Another example is Cd0.95Be0.05Te, with an energy gap of 1.64 eV. Another example is CdSe0.4Te0.6, with an energy gap of approximately 1.4 eV. The conduction band of CsCdTmTe₃ lies around 2.01 eV above its valence band. Another example is SnSe0.8Te0.2, with an energy gap of approximately 0.6 eV. BeTe is a semiconductor. Its energy gap is 2.8 eV. What is the energy gap of PbFe₂Te₄? It is about 0.55 eV. For K₂TeI₆, E_g = 1.38 eV. Cs₂ZnGe₃Te₈ is a semiconductor with an energy gap of approximately 1.07 eV. K₂TeBr₆'s energy gap is 2.17 eV. Another example is NaSbTe₂, with an energy gap of 0.47 eV.